| Crystal | Eg (eV) |
|---|---|
| SrNi2As2 | 0 |
| SrCl2 | 7.5 |